Chromium silicon tritelluride is characterized by a band gap of 0.4 eV.

The valence and conduction bands of PbTb2Te4 are separated by approximately 0.49 eV.

Cd0.2945Hg0.7055Te is a narrow-gap material with a band gap of 0.22 eV.

Another example is rubidium hexabromotellurate(IV), with a band gap of 2.19 eV.

AgTe is a semiconductor. Its band gap is 0.73 eV.

CsCdInTe3 has a wider band gap (1.78 eV) than ditellurium iodide (Te2I) (0.69 eV).

The band gap of indium sesquitelluride (In2Te3) is 1.0 eV.

Another example is Cd0.9482Zn0.0518Te, with a band gap of 1.54 eV.

The conduction band of SnSe0.7Te0.3 lies 0.64 eV above its valence band.